CrAs is a metal, with no band gap. GdCrO3 ($E_g$ = 3.21 eV) is a wide-gap material. For CuCr2Se4, the band gap is zero. CrSb2 ($E_g$ = 0.16 eV) is a narrow-gap material.